silver orthoperiodate
Band gap: 1.4 eV

EuAgSeF
Band gap: 2.11 eV

Cu0.8Ag0.2In5S8
Band gap: 1.34 eV

Ag₇PbP₃S₁₂
Band gap: 2.09 eV

Ag₂Mo₃Te₃O₁₆
Band gap: 2.85 eV

cesium silver antimony bromide (Cs₂AgSbBr₆)
Band gap: 1.64 eV